What is the forbidden gap of TlSbP2Se6? It is 1.68 eV. For HgTlS2, the forbidden gap is about 1.28 eV. TlPbI3's forbidden gap is 2.3 eV. The conduction band of CdTl2SnSe4 lies 1.39 eV above its valence band. The forbidden gap in TlInGe2Se6 amounts to 2.38 eV. For Tl2GeSe3, E_g = 1.7 eV.